Table 1. Band gap of some solids
Material	$E_g$ (eV)
TlSbP₂S₆	2.34
Cs₂AgTlCl₆	1.96
Tl₂Hg₃Te₄	0.9
CuTlTe₂	0.9
thallium monoselenide	0.74
ThTl₃	0
thallium(I) sulfide	1.2
dithallium pentasulfide	1.5
Tl₂SiS₃	2.6
Tl0.9In0.9Sn0.1Se2	1.66